The bandgap in Ce₂TeO₂ amounts to 2.1 eV. LaNiO₃ is a metal, with no bandgap.